Table 3. Gap of some solids
Material	$E_g$ (eV)
V3O5	0.62
ZnBaOS	3.9
Ba3In2Cu2Se2O5	1.32
SrY2O4	6.1